CsBi4Te6 and Cs(SbS2)2 have gaps of 0.1 and 2.05 eV, respectively.